What is the bandgap of ZrNi2Ga? It has none, as it is a metal. What is the bandgap of SiZr3? It has none, as it is a metal. KZrCuSe3's bandgap is 0.9 eV. For zirconium pentatelluride (ZrTe5), the bandgap is approximately 0.07 eV. ZrGeTe4 is characterized by a bandgap of approximately 0.5 eV. Zr3Pb is a metal (E_g = 0 eV). What is the bandgap of zirconium disulfide? It is around 1.68 eV. What is the bandgap of zirconium silicon sulfide? It has none, as it is a metal. Zr2SeC is a metal, with no bandgap. The conduction band of zirconium dioxide lies around 5.8 eV above its valence band.